Ge5Ir3La2 is a metallic conductor, and has no gap.

Y3Ir has a gap of 0 eV. It is a metal.

For Ir, the gap is zero.

Eg(TiIrSb) = 2.4 eV.

UIr2Zn20 is a metal, with no gap.

What is the gap of BaIrO3? It is 0.15 eV.